| Material | Energy gap (eV) |
|---|---|
| Ta3Be2 | 0 |
| MgTa2O6 | 4.28 |
| SrTaO2N | 2.1 |
| TaAl3 | 0 |